Experiment gives Pb2Au (I4/mcm) a superconducting temperature of 3.15 K.
Experiment gives CaPd2Ge2 (I4/mmm, from the heat capacity, on a single crystal) a superconducting temperature of 1.69 K.
Experiments find that CaBi2 (Cmcm, from the heat capacity, on a single crystal) has a superconducting temperature of 2 K.
Experiment gives CsFe2As2 (I4/mmm, by electrical resistivity, on a single crystal) a superconducting temperature of 2.25 K.